Band gap
- BGGSe: 2.22 eV
- Ru₂Ge₃ (high-temperature): 0.34 eV
- GST-225 (Ge₂Sb₂Te₅): 0.5 eV
- LiPd₂Ge: 0 eV